| Compound | Forbidden gap (eV) |
|---|---|
| BaPS3 | 4.3 |
| CeCd3P3 | 0.75 |